RbBiGeS4 ($E_g$ = 2.23 eV) is a semiconductor. Consider K2BaP2S6, which has a gap of 4.1 eV. The gap in Ag2GeS3 amounts to 1.98 eV. For Sn3Se5S, $E_g$ = 1.41 eV.